It takes about 1.7 eV to lift an electron across the band gap of AgGaSnSe4. For La3Ir4Sn13, the band gap is zero. MgSrSnSe4 is a semiconductor with a band gap of around 1.8 eV. Cu3Sn is a metallic conductor, and has no band gap. Tin sesquisulfide (Sn2S3) is a semiconductor whose band gap is 1.1 eV. For SrSnP, the band gap is zero.